Some typical values of the band-gap energy are 2.08 eV for AsI3, 0.54 eV for In0.821Ga0.179As, 2.07 eV for Na0.2K0.8AsSe2 and 0.58 eV for Ga0.878In0.122As0.113Sb0.887.